In the laboratory, Na3.2Ni0.2V1.8(PO4)2F2O (I4/mmm, powder, tetragonal Na3V2(PO4)2F3-type, 293 K) shows a unit cell of a = 6.39 Å, c = 10.63 Å.
In the laboratory, SrHCl (P4/nmm, powder) shows a unit cell of c = 6.96 Å.
According to lab measurements, MoTe0.16Se1.84 (P63/mmc, 100 K) has a unit cell of a = 3.3 Å, c = 13.04 Å.
In the laboratory, NdHTe (P-6m2) shows a unit cell of c = 4.29 Å.
According to lab measurements, InPS4 (I-4) has a unit cell of a = 5.62 Å, c = 9.06 Å, 23.9 Å³ per atom.
In the laboratory, HoTe3 (Cmcm) shows a unit cell of b = 25.36 Å.
In the laboratory, KBi2 (Fd-3m) shows a unit cell of a = 9.52 Å.
In the laboratory, B12Se (R-3m, powder) shows a unit cell of a = 5.94 Å, c = 11.91 Å.
In the laboratory, TiO (C2/m, powder, monoclinic vacancy-ordered Ti5O5, A12/m1 setting) shows a unit cell of a = 5.86 Å, b = 4.14 Å, c = 9.34 Å.
In the laboratory, Na3Sn2ClF6 (R-3c, 296 K) shows a unit cell of a = 5.74 Å, c = 43.5 Å.
According to lab measurements, Mn5Si3 (Ama2, orthorhombic AF1 phase, 10 K) has a unit cell of a = 6.88 Å, b = 11.91 Å, c = 4.81 Å.
According to lab measurements, C3H5ON (P21/c) has a unit cell of 8.3 Å³ per atom.
In the laboratory, Sb2Te3 (R-3m) shows a unit cell of c = 30.43 Å.
According to lab measurements, NdRh6Ge4 (P-6m2) has a unit cell of a = 7.14 Å.
According to lab measurements, CaSnAu (Pnma) has a unit cell of a = 36.9 Å, b = 4.71 Å, c = 8.14 Å, 23.5 Å³ per atom.
In the laboratory, LiP3H12N2O11 (P21/c) shows a unit cell of 9.8 Å³ per atom.
In the laboratory, CrSb2 (Pnnm, powder) shows a unit cell of a = 6.03 Å, b = 6.87 Å, c = 3.27 Å.
According to lab measurements, KIn9Ni2 (P6/mmm, 293 K) has a unit cell of a = 8.79 Å, c = 4.24 Å, 23.6 Å³ per atom.
In the laboratory, Co1.6Mn1.4Ga (F-43m) shows a unit cell of a = 5.8 Å.
In the laboratory, CdH4CN2Cl2O (P-1) shows a unit cell of 13.3 Å³ per atom.
According to lab measurements, Zr6.22Mn0.73Te2.05 (P-62m) has a unit cell of a = 7.73 Å, c = 3.69 Å.
According to lab measurements, BaTiO3 (R3m) has a unit cell of a = 5.66 Å, c = 6.96 Å, 12.9 Å³ per atom.
In the laboratory, IrF4 (Fdd2, powder, 296 K) shows a unit cell of c = 5.67 Å.
According to lab measurements, SrAu2Ge2 (I4/mmm) has a unit cell of a = 4.51 Å, c = 10.35 Å.